UTeO is metallic, so its bandgap is 0 eV.

PrZnAsO exhibits a bandgap of 1.9 eV.

Li₂B₄O₇ is an insulator with a bandgap of around 10.1 eV.

BaO₃Os is a metal (E_g = 0 eV).

Zn₃V₂TeO₁₀ has a 2.96 eV bandgap.

Another example is LaZnAsO, with a bandgap of around 1.5 eV.